Values from experiment

Researchers measured ZrTiF6 (Fm-3m) and found that its unit cell is a = 8.21 Å, 17.29 Å³ per atom. Researchers measured TiClO (Pmmn) and found that its unit cell is a = 3.38 Å. Researchers measured Sr2MgSi2O7 (P-421m, powder, 295 K) and found that its unit cell is a = 8.011 Å, c = 5.164 Å. When NaPrP2S6 (P21/c, 298 K) is measured, the unit cell is 22.27 Å³ per atom. Researchers measured PrCuSi (P63/mmc) and found that its unit cell is a = 4.222 Å, c = 7.908 Å, 20.35 Å³ per atom. Researchers measured Ba3B6O11F2 (P21, 293 K) and found that its unit cell is 12.03 Å³ per atom. When Zn0.7664Fe0.2336S (P63mc) is measured, the unit cell is a = 3.834 Å. When Li2Ti6O13 (C2/m) is measured, the unit cell is 12.32 Å³ per atom.